Band gap
- Ba2FeSbS5: 0.95 eV
- Pb3Sb8S15: 1.6 eV
- KSnSb: 0.54 eV
- Ga0.832In0.168As0.134Sb0.866: 0.56 eV
- Sr(SbO3)2: 5.0 eV
- In0.14Ga0.86Sb: 0.55 eV